composition, source, Néel temperature [K]
"CePdGa6 (P4/mmm, by magnetic susceptibility and specific heat, on a single crystal)", experimental, 5.2
"Ge2Mn2Tb (I4/mmm, of the Mn moments, by differential scanning calorimetry, on a polycrystal, for Mn)", experimental, 409
"Dy2Be2GeO7 (P-421m, roughly, by magnetometry and heat capacity, on a powder)", experimental, 1
"GdPdSb (P63mc, by magnetic susceptibility)", experimental, 17
"NdRhGe (Pnma, of the Nd moments, for Nd)", experimental, 14
"CeRhSi3 (I4mm, of the Ce moments, from the heat capacity, on a single crystal, for Ce)", experimental, 1.6
"EuAl2Si2 (P-3m1, roughly, by magnetic susceptibility and resistivity, on a single crystal)", experimental, 34
"GePd2Tb (Pnma, by neutron diffraction)", experimental, 19
"BaFeF4 (Cmc21, roughly)", experimental, 60
"TmNi2B2C (I4/mmm, of the Tm moments, for Tm)", experimental, 1.5
"DyCuAs2 (P4/nmm, roughly, by resonant x-ray scattering, on a single crystal)", experimental, 7
"CeRu2Al10 (Cmcm, of the Ce moments, by muon spin relaxation, on a polycrystal, for Ce)", experimental, 27
"La4Ni3O8 (I4/mmm, from the heat capacity)", experimental, 105
"TbAsO4 (I41/amd, by optical absorption spectroscopy, on a single crystal)", experimental, 1.5
"Nd2NaOsO6 (P21/c, roughly, of the Nd moments, by neutron diffraction, on a powder, for Nd)", experimental, 16
"CeMn2Ge2 (I4/mmm, roughly, of the Mn moments, with a net ferromagnetic moment only below 318 K, by neutron diffraction, on a powder, for Mn)", experimental, 417